compound, source, unit cell
"HgC4N3H5Cl2 (P21/m, 294 K)", lab-measured, 12.7 Å³ per atom